The band gap of CuNbO3 (monoclinic) is approximately 2.0 eV.

Sr5Nb4O15 exhibits a band gap of about 4.04 eV.